Measured properties

Task: give the experimental result for NiH4I2O8 (Pbca).
Answer: unit cell a = 6.584 Å, b = 9.158 Å, c = 12.206 Å, 12.27 Å³ per atom

Q: What unit cell has been measured for Se (P21/c)?
A: a = 9.31 Å, b = 8.07 Å, c = 12.85 Å.

Task: give the experimental result for Fe0.7Co0.3Si (P213, cubic B20, 300 K).
Answer: unit cell a = 4.476 Å

Q: What unit cell has been measured for C18H20CuN2O4 (P-1, 150 K)?
A: 9.09 Å³ per atom.

Q: What unit cell has been measured for YCr0.23Ge2 (Cmcm)?
A: a = 4.119 Å, b = 15.861 Å, c = 3.997 Å.

Q: What unit cell has been measured for Na3ReO5 (P31)?
A: a = 5.544 Å, c = 13.579 Å, 13.39 Å³ per atom.

Q: What unit cell has been measured for CaCdGe (P-62m, powder, hexagonal P-62m)?
A: a = 7.306 Å, c = 4.479 Å.

Q: What unit cell has been measured for CaMoO4 (I41/a)?
A: a = 5.222 Å, c = 11.425 Å, 12.98 Å³ per atom.

Q: What unit cell has been measured for La2RhIn8 (P4/mmm, powder)?
A: a = 4.691 Å, c = 12.3 Å.

Task: give the experimental result for NH4Mn(HCOO)3 (P6322, powder, hexagonal non-perovskite, 300 K).
Answer: unit cell a = 7.362 Å, c = 8.484 Å

Task: give the experimental result for C10H5Cl2NO2 (P-1, 173 K).
Answer: unit cell a = 7.5 Å, b = 8.402 Å, c = 8.732 Å

Q: What unit cell has been measured for C6H9BF3NO (P21/c, 98 K)?
A: a = 7.575 Å, b = 7.524 Å, c = 13.589 Å.

Task: give the experimental result for HoGeAu (P63mc, 295 K).
Answer: unit cell a = 4.404 Å, c = 7.24 Å

Task: give the experimental result for NH5PO3F (P-1).
Answer: unit cell 9.12 Å³ per atom

Q: What unit cell has been measured for Na2CdGe2Se6 (Cc, 296 K)?
A: 27.11 Å³ per atom.

Q: What unit cell has been measured for NaAu2 (Fd-3m, 298 K)?
A: a = 7.818 Å.